| Material | Eg (eV) |
|---|---|
| PtS | 0.64 |
| CuPS₃ | 2.2 |
| Fe₂GeS₄ | 1.36 |
| Cu2Sn0.5Si0.5S3 | 1.4 |
| MnSb₂S₄ | 1.0 |
| SbSeBr | 1.84 |
| Sb₂Se₃ | 1.2 |
| InSb | 0.17 |
| TmNiSb | 0.26 |
| Y₂GdSbO₇ | 2.44 |